Bandgap
- LaBi₂ClO₄: 2.79 eV
- Ba₂La₂Zn(WO₆)₂: 3.75 eV
- LaAlO₃: 5.6 eV
- LaRhGe₃: 0 eV
- LaScO₃: 6.0 eV
- LaCo₂P₂: 0 eV
- La₇Ni₃: 0 eV
- GaLa₃: 0 eV
- LaSe: 0 eV
- La₂Co₂Se₂O₃: 1.4 eV